[experimental] Co (P63/mmc, for ⁵⁹Co, at 4.2 K, by nuclear magnetic resonance, on a polycrystal, for Co): quadrupole coupling = 2.9 MHz
[experimental] La(OH)3 (P63/m, for ¹³⁹La, by nuclear magnetic resonance, on a powder, for La): quadrupole coupling = 22 MHz
[experimental] LiNbO3 (R3c, for ⁷Li, for Li): quadrupole coupling = 0.055 MHz
[experimental] La2Sn2O7 (Fd-3m, roughly, for ¹³⁹La, by wideline NMR, on a powder, for La): quadrupole coupling = 79 MHz